| Material | E_g (eV) |
|---|---|
| rubidium calcium trifluoride | 10.9 |
| barium fluoride bromide | 8.3 |
| LaSeF (P4/nmm) | 2.2 |
| lithium iron(III) pyrophosphate (LiFeP2O7) | 2.58 |
| K0.8Fe1.6Se2 | 0.5 |
| Na(FeSb3)4 | 0 |